{"formula": "Fe (Im-3m, by neutron scattering, for Fe)", "source": "measured", "ordered moment [μB]": 2.2}
{"formula": "BaMnGe (P4/nmm, by neutron diffraction, for Mn)", "source": "measured", "ordered moment [μB]": 3.7}
{"formula": "UBi (Fm-3m, for U)", "source": "measured", "ordered moment [μB]": 3}
{"formula": "TbTaO4 (C2/c, powder, monoclinic fergusonite (M), for Tb, 1.5 K)", "source": "measured", "ordered moment [μB]": 7.5}
{"formula": "Li2CuO2 (Immm, powder, orthorhombic Immm, for Cu)", "source": "measured", "ordered moment [μB]": 0.96}
{"formula": "YMnO3 (P63cm, at 1.5 K, by neutron diffraction, on a powder, for Mn)", "source": "measured", "ordered moment [μB]": 3.09}
{"formula": "U2Pd2In (P4/mbm, for U, 10 K)", "source": "measured", "ordered moment [μB]": 1.6}
{"formula": "BaMn2O3 (C2/m, powder, monoclinic low-temperature antiferromagnetic phase, for Mn)", "source": "measured", "ordered moment [μB]": 4.7}
{"formula": "TbMn6Sn6 (P6/mmm, HfFe6Ge6-type hexagonal, for Mn, 4.5 K)", "source": "measured", "ordered moment [μB]": 2.17}
{"formula": "Eu(ZnAs)2 (P-3m1, for Eu, 4 K)", "source": "measured", "ordered moment [μB]": 7.33}
{"formula": "TiNiO3 (R-3, for Ni)", "source": "measured", "ordered moment [μB]": 2.25}
{"formula": "PuAs (Fm-3m, for Pu)", "source": "measured", "ordered moment [μB]": 0.67}
{"formula": "PrCo2P2 (I4/mmm, powder, for Co, 1.6 K)", "source": "measured", "ordered moment [μB]": 0.9}
{"formula": "Sr2FeCuSeO3 (P4/nmm, powder, for Fe, 1.5 K)", "source": "measured", "ordered moment [μB]": 4.07}
{"formula": "MnCu2GeS4 (Pmn21, for Mn)", "source": "measured", "ordered moment [μB]": 4.3}
{"formula": "Cr2ReO6 (P42/mnm, powder, for Cr, 2 K)", "source": "measured", "ordered moment [μB]": 1.63}
{"formula": "LiCrGe2O6 (P21/c, for Cr)", "source": "measured", "ordered moment [μB]": 2.33}
{"formula": "LiMnAs (P4/nmm, at 1.6 K, by neutron diffraction, on a powder, for Mn)", "source": "measured", "ordered moment [μB]": 3.72}
{"formula": "CaMn2Sb2 (P-3m1, trigonal CaAl2Si2-type, for Mn)", "source": "measured", "ordered moment [μB]": 2.8}
{"formula": "Eu5In2Sb6 (Pbam, orthorhombic Zintl phase, Pbam, for Eu)", "source": "measured", "ordered moment [μB]": 7}
{"formula": "UGa2 (P6/mmm, give or take 0.2, by neutron diffraction, on a powder, for U)", "source": "measured", "ordered moment [μB]": 3}
{"formula": "CaMnO3 (Pnma, for Mn)", "source": "measured", "ordered moment [μB]": 2.6}
{"formula": "Cu0.979Zn0.021GeO3 (Pmma, for Cu)", "source": "measured", "ordered moment [μB]": 0.24}
{"formula": "NpPd3 (Pm-3m, for Np)", "source": "measured", "ordered moment [μB]": 2}